The bandgap of Zn0.5Mg0.5Ga2O4 is 4.75 eV. The bandgap of ZnSc2Se4 is about 1.35 eV. SrZnSnSe4 possesses a bandgap of 2.14 eV. Zinc monoselenide (ZnSe) is known to have a bandgap of 2.7 eV.